Reported measurements

Measurements on YNi2 (Fd-3m) yield a unit cell of a = 7.17 Å, 15.4 Å³ per atom.

Measurements on CrO2 (P42/mnm, rutile) yield a unit cell of a = 4.42 Å, c = 2.92 Å.

By experiment, one obtains for IrC3S3O12F3 (P21/c, 200 K) a unit cell of 14.8 Å³ per atom.

Measurements on Li2HfTeO6 (R3, powder, 295 K) yield a unit cell of a = 5.16 Å, c = 13.78 Å.

By experiment, one obtains for K2NaCoC6N6 (P21/c, 296 K) a unit cell of 17.1 Å³ per atom.

By experiment, one obtains for RbUF6 (C2/m, 100 K) a unit cell of a = 11.8 Å.

By experiment, one obtains for BaTiO3 (P4mm, powder, tetragonal perovskite, 300 K) a unit cell of a = 3.99 Å.

By experiment, one obtains for Nd2Hf2O7 (Fd-3m, polycrystal, 295 K) a unit cell of a = 10.65 Å.

By experiment, one obtains for TeF4 (P212121) a unit cell of a = 5.36 Å, b = 6.22 Å, c = 9.64 Å, 16.1 Å³ per atom.

Measurements on Cu2ZnSnSe4 (I-42m, powder) yield a unit cell of a = 5.69 Å, c = 11.4 Å.

Measurements on CeMn2Ge0.8Si1.2 (I4/mmm, ThCr2Si2-type tetragonal, 6 K) yield a unit cell of a = 4.03 Å, c = 10.63 Å.

Measurements on V3Ge (Pm-3n) yield a unit cell of a = 4.79 Å, 13.7 Å³ per atom.

Measurements on CuH4SeO5 (P212121) yield a unit cell of a = 6.67 Å, b = 7.37 Å, c = 9.17 Å, 10.2 Å³ per atom.

By experiment, one obtains for Sr3Ti2O7 (I4/mmm, powder) a unit cell of a = 3.9 Å, c = 20.34 Å.

Measurements on Cs2PbCl6 (Fm-3m) yield a unit cell of a = 10.44 Å, 31.6 Å³ per atom.

By experiment, one obtains for MnBr2 (P-3m1) a unit cell of a = 3.89 Å.